Reported measurements

Experiments find that GdTe3 (Cmcm, 298 K) has a formation enthalpy of -385.9 kJ/mol. Experiment gives Mo2S3 (P21/m, 298 K) a formation enthalpy of -407 kJ/mol. Experiment gives MgMoO4 (C2/m, 298 K) a formation enthalpy of -1400 kJ/mol. Experiments find that YPd3 (Pm-3m) has a formation enthalpy of -316 kJ/mol. Experiment gives CuO (C2/c, 298 K) a formation enthalpy of -156 kJ/mol. Experiment gives Be2C (Fm-3m, 298 K) a formation enthalpy of -117 kJ/mol. Experiments find that Pu2O3 (P-3m1, 298 K) has a formation enthalpy of -1656 kJ/mol. Experiments find that La4Pb3 (I-43d, give or take 0.022, at 300 K, by direct isoperibol calorimetry) has a formation enthalpy of -489 kJ/mol. Experiments find that Li2C2 (Immm, 298.15 K) has a formation enthalpy of -59.4 kJ/mol. Experiment gives Cr2O3 (R-3c, 298 K) a formation enthalpy of -1135 kJ/mol. Experiments find that HfMo2 (Fd-3m, powder) has a formation enthalpy of -19.2 kJ/mol. Experiments find that Cu3SbSe4 (I-42m, at 298 K, by electromotive force measurements) has a formation enthalpy of -178 kJ/mol.